Reported measurements

## Li2C2O4 (P21/c, powder, 298.15 K)
Measured results
formation enthalpy: -1375 kJ/mol

## KF (Fm-3m, 298.15 K)
Measured results
formation enthalpy: -567 kJ/mol

## Mn2O3 (Pbca, powder, 298.15 K)
Measured results
formation enthalpy: -961.5 kJ/mol

## HgSO4 (Pmn21, powder)
Measured results
formation enthalpy: -707.4 kJ/mol

## CdAs2 (I4122, by electromotive force measurements)
Measured results
formation enthalpy: -23.4 kJ/mol

## HfN (Fm-3m, 298 K)
Measured results
formation enthalpy: -373.6 kJ/mol

## V5Si3 (I4/mcm, powder)
Measured results
formation enthalpy: -472 kJ/mol

## VB2 (P6/mmm, at 298 K, by solute-solvent drop calorimetry)
Measured results
formation enthalpy: -212 kJ/mol

## Ta5Si3 (I4/mcm, powder)
Measured results
formation enthalpy: -439 kJ/mol

## V2Ga5 (P4/mbm, powder, 298 K)
Measured results
formation enthalpy: -116 kJ/mol

## TiCo2Ge (Fm-3m, give or take 0.039, at 298 K, by direct synthesis calorimetry)
Measured results
formation enthalpy: -237 kJ/mol

## ErPt3 (Pm-3m, powder)
Measured results
formation enthalpy: -374.4 kJ/mol